The valence and conduction bands of Ba3Sc2Ag2Se2O5 are separated by around 2.58 eV.

KSc(SeO3)2's band gap is 5.4 eV.